Reported measurements

compound, source, ordered moment [μB]
"CrAs (Pnma, powder, orthorhombic MnP-type, for Cr)", lab-measured, 1.7
"CrReO4 (C2/m, powder, for Cr, 2 K)", lab-measured, 1.91
"Sr2TmRuO6 (P21/c, at 10 K, by neutron diffraction, on a powder, for Ru)", lab-measured, 1.5
"U2Pd2Sn (P4/mbm, for U, 10 K)", lab-measured, 2